Some typical values of the gap are 0 eV for Mo₆S₈Tb, 1.65 eV for Cu₃HoS₃, 1.53 eV for SnS0.83Se1.17, 4.1 eV for K₂BaP₂S₆, 2.0 eV for La5Cu6.33O4S7 and 3.27 eV for Na₂BaSnS₄.